The bandgap is 0 eV for AgY, 0 eV for yttrium dicarbide (YC₂), 0 eV for Y₃Os₄Ge₁₃, 0 eV for B₂OsY, 0 eV for Pt₂Y₃, 6.69 eV for yttrium monosilicate, 0 eV for CoIn₈Y₂, 10.3 eV for lithium yttrium tetrafluoride, 0 eV for YHg₃ and 0 eV for yttrium disilicide (YSi₂).